The band gap is 0 eV for V3B2, 2.7 eV for Bi0.5Y0.5VO4, 0 eV for V3In, 2.62 eV for TbV2BiO8, 2.78 eV for Cd2BiVO6, 3.79 eV for HoVO4, 0.07 eV for CaV2O4, 4.18 eV for ScV0.2P0.8O4, 0 eV for V3Ge2 and 0 eV for V3Re7.